Reported measurements

IrO2 (P42/mnm, film, 10 K): Size of the orbital moment on Ir in rutile Ir0.43Cr0.57O2 (57% of Ir replaced by Cr), at 10 K in a 5 T field by measurement -> value 0.01 muB per Ir atom
IrO2 (P42/mnm, film, 10 K): Spin moment on Ir in rutile Ir0.43Cr0.57O2 (57% of Ir replaced by Cr), at 10 K in a 5 T field; negative means antiparallel to the Cr moments by measurement -> value -0.11 muB per Ir atom